Another example is Sc2Se3, with a band gap of 2.13 eV. With a band gap of approximately 7.2 eV, ScPO4 is an insulator. Sc6FeTe2 is a metal ($E_g$ = 0 eV). The band gap of Ba2ScSbO6 is about 4.2 eV. Re2Sc has no band gap: it is a metal. ScBr3 is characterized by a band gap of 3.5 eV.